{"formula": "LaGaO3 (Pnma): Rise of the first-order structural (orthorhombic to rhombohedral) transition temperature per mol% of La replaced by Pr in La1-xPrxGaO3, linear from about 150 degC in pure LaGaO3; positive means the orthorhombic phase persists to higher temperature", "source": "measured", "value [K per mol% Pr]": 13.3}